Take the forbidden gap of YbSe to be 1.35 eV. For MoSe2, the forbidden gap is 1.1 eV. The forbidden gap of ZnCdSe2 is around 2.1 eV. The valence and conduction bands of Ba2Cr4GeSe10 are separated by 0.64 eV.